Ba2Mn2Sb2O and Cs4MnSb2Cl12 have bandgaps of 0.59 and 2.98 eV, respectively.